With a band gap of around 4.79 eV, Al0.2Ga1.8O3 is a wide-gap material. Going from In0.93Ga0.07As to TlGaSnSe4, the band gap rises from 0.48 eV to 1.95 eV. For Zn3Ga2Te6, E_g = 1.53 eV. The band gap in Ga2GeSnSe6 amounts to approximately 1.98 eV. The accepted value for the band gap of RuGa2 is approximately 0.42 eV. For Zn0.9Ga0.1N0.1O0.9, the band gap is around 2.82 eV. The valence and conduction bands of GaAs0.25Sb0.75 are separated by 0.68 eV. For LaGa2, the band gap is zero. The band gap in Ho3GaS6 amounts to 3.03 eV.